Laboratory data

- CoV2O6 (P-1, powder): unit cell (lab-measured) c = 8.89 Å
- KGaO2 (Pbca): unit cell (lab-measured) a = 5.51 Å, b = 11.07 Å, c = 15.81 Å, 15.1 Å³ per atom